Reported measurements

Al2O3 (R-3c, powder, corundum to Rh2O3 (II) type): corundum to Rh2O3 (II), onset on compression with laser heating; kinetically hindered | measured | value 96 GPa
CaF2 (Fm-3m, powder): Zero-pressure bulk modulus of CaF2 in the cotunnite (Pnma) structure, from a Birch-Murnaghan fit to high-pressure volumes with K0' fixed at 4.7; that of the fluorite structure is 82 GPa | measured | value 74 GPa
BaZrO3 (Pm-3m): Pressure of the transition from cubic to tetragonal I4/mcm BaZrO3 (antiphase octahedral tilts) on compression, with no further transition found up to 45 GPa | measured | value 10 GPa
CdO (Fm-3m, 295 K): Pressure at which rocksalt (B1, Fm-3m) CdO begins to transform to the CsCl-type (B2, Pm-3m) phase on compression at room temperature | measured | value 90.6 GPa
LiAlO2 (P41212): Static pressure at which tetrahedral gamma-LiAlO2 (P41212) is observed to convert to the denser octahedral delta phase (I41/amd); a formation pressure on compression, not an equilibrium boundary | measured | value 4 GPa
CoSn (P6/mmm, 295 K): Pressure up to which CoSn, compressed at room temperature, keeps its ambient P6/mmm (B35) structure with no phase transition; a lower bound on its stability range, not a transition pressure | measured | value 25 GPa
P (P2/c, monoclinic (Hittorf)): monoclinic to rhombohedral | measured | value 8.5 GPa
TaSe2 (P63/mmc, 10 K): Critical hydrostatic pressure above which the charge-density-wave superlattice of 2H-TaSe2 is gone at 10 K (it orders at 122 K at ambient pressure) | measured | value 19.9 GPa
Li2O (Fm-3m, powder, 295 K): Approximate pressure at which anticotunnite (Pnma) Li2O reverts to antifluorite (Fm-3m) on decompression at room temperature (the forward change is at 50 GPa) | measured | value 25 GPa
BiTeI (P3m1, hexagonal layered polar ambient-pressure phase, 300 K): topological transition (band gap closing and reopening), inferred from maximum of plasma frequency | measured | value 2.2 GPa
C12H4I4O2S4 (P-1): Pressure at which neutral TTF-iodanil undergoes its quasi-continuous neutral-to-ionic transition on compression, with gradual dimerisation of the donor-acceptor stack and a small upward jump in ionicity | measured | value 1.9 GPa
V2O3 (R-3c, powder, 300 K): Pressure at which the hexagonal lattice constant c of corundum-type V2O3 shows an anomalous change of slope against pressure at room temperature, with no detected change of symmetry | measured | value 13 GPa
TiH2 (I4/mmm): Upper bound on the pressure at which compression turns cubic (Fm-3m) TiH2 into the tetragonal (I4/mmm) phase, which then persists up to 90 GPa | measured | value 0.6 GPa
EuVO4 (I41/amd, powder, zircon, 300 K): zircon to scheelite, onset on compression | measured | value 6.8 GPa
PbSe (Fm-3m, powder): Phase stability: pressure at which the CsCl-type phase appears on compressing initially rock-salt PbSe (second transition, from the intermediate orthorhombic phase that forms at 4.8 GPa) | measured | value 19.5 GPa
CoI2 (P-3m1, 4 K): Critical pressure at which the antiferromagnetic order of CoI2 collapses (the transferred hyperfine field at iodine vanishes at 4 K), taken by the authors as the gap closure; magnetic and non-magnetic sites coexist from about 9 GPa up to it | measured | value 12.5 GPa